It takes 1.89 eV to lift an electron across the band gap of K2SnAs2S6.

BiAgOS and Cs2HgSn3S8 have band gaps of 1.5 and 2.72 eV, respectively.

SrScCuS3 has a 2.24 eV band gap.

With a band gap of 2.34 eV, KYbSiS4 is a semiconductor.

It takes 2.0 eV to lift an electron across the band gap of CsEuAsS3.